Values from experiment

formula & method & NMR chemical shift [ppm] \\
\hline
Li2S (Fm-3m, relative to aqueous LiCl, at room temperature, by magic-angle-spinning NMR, for Li) & experiment & 2.2 \\
CaMg(SiO3)2 (C2/c, relative to liquid water, as a mean over sites at 86, 64 and 69 ppm, by dynamic-angle spinning NMR, on a powder, for O) & experiment & 73 \\
SrTiO3 (Pm-3m, relative to aqueous SrCl₂, by strontium-87 NMR, for Sr) & experiment & 63 \\